Measured properties

When CaPtO3 (Cmcm) is measured, the unit cell is a = 3.126 Å, b = 9.92 Å, c = 7.351 Å, 11.40 Å³ per atom.